CdO
Energy gap: 0.84 eV

SrCdSnS₄
Energy gap: 2.05 eV

Cd₃PCl₃
Energy gap: 2.7 eV

Cd0.9716Zn0.0284Te
Energy gap: 1.53 eV

CsCdDySe₃
Energy gap: 2.57 eV

CdCr₂Se₄
Energy gap: 1.3 eV